Table 9. Energy gap of some solids
Material	Eg (eV)
Al0.25Ga0.25In0.5P	2.25
Li₂Ga₂GeS₆	3.51
Nb₃Ga	0
Zn₃Ga₂Te₆	1.53
Ga₂GeSnSe₆	1.98
CuGa₃S₅	2.4